PdSn2 is metallic, so its band gap is 0 eV. Cs2SnCl2.68Br3.32 exhibits a band gap of around 3.55 eV.